NaLa(WO4)2 is a wide-gap material with a band gap of 4.07 eV.

WSe2 is a semiconductor whose band gap is 1.2 eV.

The band gap of AgIn(WO4)2 is approximately 3.12 eV.

WP is a metal (E_g = 0 eV).